Titanium(III) oxide chloride is known to have a forbidden gap of approximately 1.8 eV. Another example is cesium chloride, with a forbidden gap of approximately 8.3 eV. Samarium oxychloride (SmOCl) is a wide-gap material with a forbidden gap of about 4.74 eV. Cs2SnCl2.97Br3.03 is characterized by a forbidden gap of around 3.59 eV. Cadmium chloride (CdCl2) is known to have a forbidden gap of 6.4 eV. The forbidden gap in Cu(OH)Cl amounts to about 2.4 eV. Ag5P(S2Cl)2 (Eg = 2.71 eV) is a semiconductor. Chromium trichloride (CrCl3) is characterized by a forbidden gap of 3.0 eV. NbS2Cl2 is known to have a forbidden gap of 1.89 eV. CsPbBr0.6Cl2.4 has a forbidden gap of 2.79 eV.